Consider RbZnAgS₂, which has a band gap of around 2.05 eV.

RbEr₂AsS₇ has a 2.42 eV band gap.

It takes 5.79 eV to lift an electron across the band gap of RbZn₂BBr₂O₃.

What is the band gap of Rb₄Pb(PSe₄)₂? It is 2.22 eV.

Another example is Rb₆Ta₄S₂₅, with a band gap of 2.35 eV.

Consider Rb₂Ag₂GeSe₄, which has a band gap of about 1.83 eV.